NiCr₂O₄ has a band gap of 1.8 eV. For CuCo₂O₄, $E_g$ = 1.38 eV. YOF has a 7.2 eV band gap. Consider Ag₂SO₄, which has a band gap of 3.86 eV. Ba2MnO2Ag1.86Se2 has a band gap of 1.18 eV. It takes 3.52 eV to lift an electron across the band gap of Li₂Ti₆O₁₃. CaRuO₃ has a band gap of 0 eV. It is a metal. Ba₃In₂Cu₂Se₂O₅ and Sc(IO₃)₃ have band gaps of 1.32 and 4.52 eV, respectively. It takes about 0.4 eV to lift an electron across the band gap of BiCuTeO.